Plutonium is a metal (E_g = 0 eV). For PuRh2, the energy gap is zero.